Values from experiment

## NdPt (Cmcm, from the a.c. susceptibility, on a polycrystal)
Measured results
Curie temperature: 23 K

## La2MnCoO6 (P21/c, roughly)
Measured results
Curie temperature: 225 K